Table 7. Band gap of some solids
Material	$E_g$ (eV)
Cd0.9432Zn0.0568Te	1.55
CuCd2InSe4	1.05
Ca2CdAs2	1.0
ZnCdSe2	2.1
Cd4SiSe6	1.95
Cu2CdGeS4	2.05
CdSnO3	3.0
Tl2CdGeSe4	1.71
CdSe	1.74
KCdCO3F	5.11